Ba2As1.25Sb0.75S5
Gap: 1.82 eV

AgPbSbS3
Gap: 1.5 eV

Na3Sb
Gap: 1.1 eV

KSb
Gap: 0.9 eV

GaAs0.2Sb0.8
Gap: 0.68 eV

CeSb
Gap: 0 eV